OsSiZr is metallic, so its energy gap is 0 eV. TiSi is a metal, with no energy gap.